YbPd2Si2 is a metal, with no forbidden gap.

The forbidden gap of LaIrSi is 0 eV, as it is metallic.

Re3Si5Y2 is a metal, with no forbidden gap.

SmPt3Si is metallic, so its forbidden gap is 0 eV.